Bi1.5Sb0.5YO4Cl
Bandgap: 2.1 eV

Gd4O4Se3
Bandgap: 1.46 eV